Reported measurements

| composition | unit cell, experimental |
|---|---|
| ZnH16C6IN2Cl (C2/c, 100 K) | 10.9 Å³ per atom |
| Bi2Te3 (R-3m, powder, rhombohedral tetradymite, hexagonal setting, 300 K) | a = 4.38 Å, c = 30.44 Å |
| ThSn3 (Pm-3m) | a = 4.72 Å |
| LiC6N4 (P2/c, 50 K) | 15.2 Å³ per atom |